In0.91Ga0.09As
Band gap: 0.47 eV

Zn2In2O5
Band gap: 2.9 eV